Table 7. Bandgap of some solids
Material	Eg (eV)
antimony(III) sulfide	1.7
Sr2Sb2S3O2	2.44